Laboratory data

[experimental] C7H9N3O4 (P-1, 298 K): unit cell = 9.62 Å³ per atom
[experimental] C2H5O2N (P21/c, 301 K): unit cell = 7.73 Å³ per atom
[experimental] H12RuSN4Cl2O2 (Pnma, 90 K): unit cell = a = 13.886 Å, b = 7.245 Å, c = 9.246 Å, 10.57 Å³ per atom
[experimental] Ni6W6C (Fd-3m, powder, 295 K): unit cell = a = 10.896 Å
[experimental] CeZn2 (Imma): unit cell = a = 4.639 Å, b = 7.552 Å, c = 7.51 Å, 21.93 Å³ per atom
[experimental] CHN5 (Pbca, 293 K): unit cell = a = 6.835 Å, b = 11.13 Å, c = 8.177 Å, 11.11 Å³ per atom
[experimental] CaGa2Ni (Cmcm, 293 K): unit cell = a = 4.058 Å, b = 10.364 Å, c = 6.959 Å, 18.29 Å³ per atom
[experimental] C5H4N2 (P-1, 298 K): unit cell = 10.44 Å³ per atom
[experimental] Yb1.058Mg0.942Ga4 (P-6m2): unit cell = a = 4.398 Å, c = 6.967 Å
[experimental] MgSO4 (Cmcm, powder, 4.2 K): unit cell = a = 5.169 Å, b = 7.868 Å, c = 6.467 Å
[experimental] ZrAs2 (Pnma, 170 K): unit cell = a = 6.796 Å, b = 3.685 Å, c = 9.021 Å
[experimental] KNa3Al4Si4O16 (P63): unit cell = a = 10.01 Å, c = 8.405 Å, 13.02 Å³ per atom
[experimental] (Fe0.97Cr0.03)3.3Ge (P63/mmc, hexagonal Mg3Cd-type): unit cell = a = 5.181 Å, c = 4.226 Å
[experimental] V2GaC (P63/mmc, powder, 295 K): unit cell = a = 2.937 Å, c = 12.875 Å
[experimental] CoH12C4S2N2O6 (P21/c, 293 K): unit cell = 9.17 Å³ per atom
[experimental] Co2.16Sc0.84SbO6 (R3): unit cell = a = 5.225 Å, c = 14.017 Å
[experimental] ErTiFe11 (I4/mmm): unit cell = a = 8.481 Å, c = 4.783 Å
[experimental] CaNi2 (Fd-3m, powder, 297 K): unit cell = a = 7.241 Å
[experimental] BaAlGaO4 (P6322): unit cell = a = 5.279 Å, c = 8.784 Å
[experimental] RbFeF3 (Pm-3m): unit cell = a = 4.174 Å
[experimental] Ba5Co5O14 (P-3m1): unit cell = a = 5.645 Å, c = 11.922 Å
[experimental] C13H8BNOS (P-1, 100 K): unit cell = 12.90 Å³ per atom
[experimental] NiSn (P63/mmc): unit cell = a = 4.048 Å, c = 5.123 Å, 18.18 Å³ per atom
[experimental] C9H6S2 (P-1, 90 K): unit cell = 11.48 Å³ per atom
[experimental] ThBe13 (Fm-3c): unit cell = a = 10.395 Å, 10.03 Å³ per atom
[experimental] U3P4C20N4O22 (P21/c, 174 K): unit cell = 18.46 Å³ per atom
[experimental] In2CuO4 (I4/mmm): unit cell = a = 3.957 Å, c = 12.08 Å, 13.51 Å³ per atom
[experimental] NaCr(SiO3)2 (C2/c, 297 K): unit cell = a = 9.579 Å, b = 8.722 Å, c = 5.267 Å
[experimental] EuCrGeO5 (Pbam): unit cell = a = 7.439 Å, b = 8.48 Å, c = 5.717 Å, 11.27 Å³ per atom
[experimental] NpPd3 (Pm-3m): unit cell = a = 4.095 Å
[experimental] BaSi2 (P-3m1): unit cell = a = 4.047 Å, c = 5.33 Å
[experimental] Nb3Ga2 (P4/mbm): unit cell = a = 6.922 Å, c = 3.5 Å, 16.77 Å³ per atom